Cs2AgBr2I has a 3.53 eV bandgap. AgIn(WO4)2 has a 3.12 eV bandgap. Ag3CuS2 is characterized by a bandgap of around 1.05 eV. AgGa0.5In0.5Se2 has a bandgap of 1.4 eV. The conduction band of AgAlO2 lies approximately 2.95 eV above its valence band. Ag5Cd8 is a metallic conductor, and has no bandgap. CsAgCl2 has a wider bandgap (4.17 eV) than Ag2CO3 (2.5 eV). With a bandgap of 0.9 eV, AgAsSe2 is a semiconductor. Another example is Ag2GeTe3, with a bandgap of approximately 0.25 eV.